Table 1. Band gap of some solids
Material	$E_g$ (eV)
Hg3Te2Cl2	2.63
dysprosium oxide chloride (DyOCl)	5.72